Gap
- Cu(OH)Cl: 2.4 eV
- C4H4N6O5: 2.45 eV